Gap
- CuAl0.5Ga0.5O2: 2.84 eV
- CuAl0.5Ga0.5Se2: 2.21 eV
- Al0.25Ga0.25In0.5P: 2.25 eV
- YGa5Co: 0 eV
- GaSe0.32Te0.68: 1.77 eV
- Mn2Ga: 0 eV